Protactinium (Pa) is metallic, so its band gap is 0 eV.

The conduction band of osmium diphosphide (OsP2) lies around 1.2 eV above its valence band.

Lithium nickel phosphate exhibits a band gap of approximately 5.1 eV.

Gallium orthophosphate is an insulator with a band gap of 7.1 eV.

TlErP2Se6 and Rb4Pb(PSe4)2 have band gaps of 2.13 and 2.22 eV, respectively.